MgCu2O3 is a semiconductor whose band gap is approximately 1.0 eV. Cu0.2Ag0.8InTe2 possesses a band gap of 0.93 eV. The band gap in CuTaO3 amounts to 2.23 eV. CuAgZnSnS4 is known to have a band gap of 1.4 eV. Cu2CdGeS2.4Se1.6 is a semiconductor. Its band gap is around 1.75 eV. Eg(CuGa3Se5) = 1.82 eV.